germanium arsenide (GeAs)
Forbidden gap: 0.8 eV

RbEr2AsS7
Forbidden gap: 2.42 eV